The band-gap energy is 2.28 eV for CuH₃C₄IN, 0 eV for CuAl, 1.94 eV for SrNdCuS₃, 1.09 eV for CuInS0.8Se1.2, 3.8 eV for Cu₆Si₆O₂₄H₁₂, 0 eV for ScCu, 0 eV for MgCu₂, 0 eV for Cu₅Zn₈, 1.4 eV for CuTeCl and 0 eV for Cu₃Pt.